CsSn0.28Ge0.72Br3 has an energy gap of 2.3 eV.

The energy gap is 3.76 eV in Sn0.97Ni0.03O2, against 2.2 eV in NaK3Sn3Se8.

The energy gap of SnSe0.7Te0.3 is 0.64 eV.